Measured properties

[lab-measured] MnNi (P4/mmm, film, 300 K): Thickness above which near-equiatomic L1_0-like NiMn films on Cu(001) (c axis in the film plane) are antiferromagnetic at 300 K, so that the Neel temperature passes room temperature; thinner films show no such order at 300 K. Inferred from the raised coercivity of an adjacent Co layer: value = 8 monolayers
[lab-measured] Co (Fm-3m, film, (111) face): Approximate thickness above which hcp stacking takes over from fcc in a Co(111) film grown layer by layer on Cu(111); thinner films are mainly fcc: value = 6 monolayers